Sr₄Ta₂O₉ is known to have a band gap of 4.81 eV. What is the band gap of distrontium titanate? It is 3.52 eV. SrCd₂P₂ is a semiconductor. Its band gap is about 1.29 eV. Take the band gap of SrBiClO₂ to be around 3.5 eV.